KAl0.33Te1.67O6 and BaTeO₃ (P21/m) have band gaps of 2.05 and 3.7 eV, respectively. The valence and conduction bands of Cu₂OSeO₃ are separated by around 2.5 eV. Take the band gap of RbWTaO₆ to be 3.8 eV.